The band gap of TaSi2 is 0 eV, as it is metallic. Ta2NiS5 is a narrow-gap material with a band gap of approximately 0.27 eV.